| Compound | E_g (eV) |
|---|---|
| Cs3Bi2I6Cl3 | 2.07 |
| dicesium uranium hexachloride (Cs2UCl6) | 3.17 |
| Bi4ClI3O4 | 1.81 |
| nickel chloride (NiCl2) | 4.7 |
| cesium sodium indium chloride | 4.9 |
| Cs3Sb1.86Bi0.14Cl9 | 2.88 |